| Compound | E_g (eV) |
|---|---|
| V2O3 | 0.6 |
| BaTa2V2O11 | 2.36 |
| V2O5 | 2.24 |
| V4O7 | 0.15 |
| LuVO4 | 3.8 |
| ScV0.6P0.4O4 | 3.2 |